Experimental results

- AgGaSSe (I-42d, UV-vis absorption edge extrapolation): band gap (measured) 2.3 eV
- InN (P63mc, film, photoluminescence): band gap (measured) 0.7 eV
- Cd0.99Gd0.01SiO3 (P21/c, synchrotron VUV-UV luminescence excitation edge): band gap (measured) 5.4 eV
- SbSeI (Pnma, powder, diffuse reflectance): band gap (measured) 1.7 eV
- CuAl0.2Ga0.8Te2 (I-42d, optical absorption): band gap (measured) 1.4 eV
- Ga1.9Fe0.1O3 (C2/m, film, optical transmission): band gap (measured) 4.0 eV
- Ge0.95Sn0.05S (Pnma, nanostructure, diffuse reflectance): band gap (measured) 1.6 eV
- Ce(FeP3)4 (Im-3, optical spectroscopy): band gap (measured) 0.1 eV